The accepted value for the bandgap of LaPdBi is 0.05 eV.

U3Bi4Ni3's bandgap is approximately 0.1 eV.

Bismuth oxybromide is a semiconductor with a bandgap of approximately 2.75 eV.

Take the bandgap of Bi2Te1.5S1.5 to be approximately 0.2 eV.

Bi2Mo2O9 has a bandgap of 3.1 eV.

The valence and conduction bands of Bi7O5F11 are separated by approximately 4.05 eV.

For Si3(BiO3)4, E_g = 4.35 eV.

Take the bandgap of bismuth germanate (Bi4Ge3O12) to be around 4.1 eV.

Take the bandgap of Mn(BiTe2)2 to be approximately 0.17 eV.

RbBiS2's bandgap is 1.36 eV.